{"formula": "BN (P63/mmc, along c, 295 K)", "source": "lab-measured", "thermal conductivity of the isotopically enriched crystal [W/(m K)]": 4.5}
{"formula": "BAs (F-43m, 295 K)", "source": "lab-measured", "thermal conductivity of the isotopically enriched crystal [W/(m K)]": 1500}